Take the band gap of Ga0.85In0.15Se to be about 1.89 eV.

LaS1.86Se0.14's band gap is 2.5 eV.